The valence and conduction bands of Ba2DySbO6 are separated by 4.52 eV. It takes approximately 0.88 eV to lift an electron across the bandgap of RbSb.